Another example is trizinc diarsenide (Zn3As2), with a band gap of 0.93 eV.

For Ba122, the band gap is zero.

CaPtAs is a metal, with no band gap.

Ruthenium diarsenide exhibits a band gap of 0.8 eV.

The band gap of PrRu4As12 is 0 eV, as it is metallic.

It takes 1.12 eV to lift an electron across the band gap of Eu(ZnAs)2.

LaRh2As2 has a band gap of 0 eV. It is a metal.

Consider Pb19As26S58, which has a band gap of about 1.59 eV.

AsHfOs is a metal, with no band gap.

Boron arsenide (BAs) is a semiconductor with a band gap of 1.82 eV.